Take the forbidden gap of silver sulphate (Ag2SO4) to be 3.86 eV.

For mercury(II) sulfate, the forbidden gap is 4.13 eV.

Rh17S15 is a metal (Eg = 0 eV).

Ag7PbP3S12 possesses a forbidden gap of approximately 2.09 eV.

For Cs2CdGe3S8, Eg = 3.38 eV.

Another example is BaPS3, with a forbidden gap of around 4.3 eV.